Cu0.675Ga0.62Ge0.365S2 is known to have a forbidden gap of 2.24 eV.

$E_g$(CuGaS1.5Se0.5) = 2.29 eV.

$E_g$(gallium(II) telluride) = 1.66 eV.

The conduction band of Ga2SeTe2 lies 1.27 eV above its valence band.

The conduction band of (Al0.11Ga0.89)2O3 lies about 4.88 eV above its valence band.

The accepted value for the forbidden gap of copper gallium selenide is 1.68 eV.